RbAu(IO3)4
Gap: 2.5 eV

Ba2TeO
Gap: 2.93 eV

copper(II) metaborate (CuB2O4)
Gap: 4.0 eV

MgSn(OH)6
Gap: 4.09 eV

potassium iodate (KIO3)
Gap: 4.02 eV

Li0.062Ni0.938O
Gap: 3.89 eV